Lu3Ga5O12
Band gap: 5.53 eV

GaTe
Band gap: 1.66 eV